Table 8. Bandgap of some solids
Material	$E_g$ (eV)
CaLiAu	0
Li2CdSnSe4	2.2
LiEuPSe4	2.0
Li4CdSn2S7	2.59
Hg3Li	0
lithium ruthenate (Li2RuO3)	0.11